Experimental results

compound, source, unit cell
K2HS2NO7 (P21/c), experimental, 14.99 Å³ per atom
"LiH6C4N2Cl (Pca21, 170 K)", experimental, "a = 7.752 Å, b = 12.568 Å, c = 7.593 Å, 13.21 Å³ per atom"
InHg (R-3m), experimental, "a = 3.592 Å, c = 13.072 Å, 24.34 Å³ per atom"
Nd4Re2O11 (P42/n), experimental, "a = 12.676 Å, c = 5.601 Å, 13.23 Å³ per atom"
BaTiO3 (Amm2), experimental, "a = 3.99 Å, b = 5.669 Å, c = 5.682 Å, 12.85 Å³ per atom"
LaNi0.5Ti0.5O3 (Pnma), experimental, "a = 5.533 Å, b = 7.834 Å, c = 5.54 Å"
NbSeI (F-43m), experimental, "a = 10.782 Å, 26.11 Å³ per atom"
YbBi2ClO4 (P4/mmm), experimental, "a = 3.827 Å, c = 8.856 Å"